Zr5Pt3 is a metallic conductor, and has no band gap.

Zr2Co is a metallic conductor, and has no band gap.